What is the band gap of CeCo9Si4? It has none, as it is a metal. The band gap in Li2CoSnS4 amounts to around 2.42 eV. Consider Co(SbO3)2, which has a band gap of 1.82 eV. FeCo is a metallic conductor, and has no band gap.